Some typical values of the bandgap are 0 eV for Re24Sc5, 2.06 eV for BaScCuS3, 3.8 eV for AgScO2, 2.91 eV for CeScO3, 4.24 eV for ScV0.1P0.9O4 and 0.23 eV for ScPdSb.